| compound | Debye temperature [K], experimental |
|---|---|
| MgB2 (P6/mmm, fitted between 20 and 50 K, from the heat capacity's T³ term, on a powder) | 1050 |
| La3Ni1.89Sn7 (Cmmm, orthorhombic La3Co2Sn7-type, calorimetric) | 250 |
| LuNi4P2 (P42/mnm, from the low-temperature heat capacity, on a polycrystal) | 420 |
| SrNi5As3 (Cmcm, from the low-temperature heat capacity, on a single crystal) | 338 |
| HfPd2Al (Fm-3m, polycrystal, calorimetric) | 182 |
| SrNi5As3 (Cmcm, orthorhombic LaCo5P3-type, calorimetric) | 338.4 |
| NiS1.48Se0.52 (Pa-3, calorimetric) | 375 |
| PbTe (Fm-3m, rocksalt, calorimetric) | 168 |
| Zr5Ge2.5Ru0.5 (P63/mcm, doped, hexagonal Mn5Si3-type, calorimetric) | 314 |
| Pb0.4Sn0.6Se0.4Te0.6 (Fm-3m, elastic) | 187.1 |
| RbCuZrTe3 (Pnma, calorimetric) | 150 |
| YMg2Cu9 (P63/mmc, calorimetric) | 320 |
| ZrRuP (Pnma, calorimetric) | 454 |
| RuB2 (Pmmn, orthorhombic layered, puckered boron honeycomb, calorimetric) | 720 |
| TiV (Im-3m, calorimetric) | 262 |
| KF (Fm-3m, from elastic constants at 4.2 K) | 336 |
| Ni0.8Co0.2S2 (Pa-3, calorimetric) | 450 |
| LaNi2Ge2 (I4/mmm, ceramic, ThCr2Si2-type body-centred tetragonal, calorimetric) | 297 |
| LaNi2P1.5Ge0.5 (I4/mmm, calorimetric) | 394 |
| Ti (P63/mmc, polycrystal, elastic) | 403 |
| Al (Fm-3m, elastic) | 408 |
| GaP (F-43m, from the low-temperature elastic constants, on a single crystal) | 444 |
| Pb0.7Sn0.3Se0.7Te0.3 (Fm-3m, elastic) | 187.9 |
| LuCdCu4 (F-43m, calorimetric) | 266 |